Laboratory data

Sr3GaSb3 (P21/c, polycrystal, 98% dense): Hall hole concentration of Sr3GaSb3 with a nominal 7% of its Ga replaced by Zn, an acceptor. It is up from 4e18 per cm3 in the undoped material at room temperature, and is about a quarter of what one hole per Zn would give | experimental | value 5 1e19 holes/cm3